For SrBi₂Ta₂O₉, E_g = 4.0 eV.

With a bandgap of around 3.12 eV, Na₂SrSnS₄ is a wide-gap material.

The bandgap in Sr₂ScO₃CuSe amounts to about 2.95 eV.

Sr₂CaWO₆ is characterized by a bandgap of approximately 3.6 eV.

Consider Sr0.93La0.07TiO3, which has a bandgap of 3.15 eV.

Sr₃Sc₂Cu₂Se₂O₅ is a semiconductor whose bandgap is 2.9 eV.

Sr₂GaSbO₆ has a 3.83 eV bandgap.

SrOs₄As₁₂ is a metal (E_g = 0 eV).

E_g(Sr₂MnGe₂O₇) = 3.5 eV.

SrPb₃ has no bandgap: it is a metal.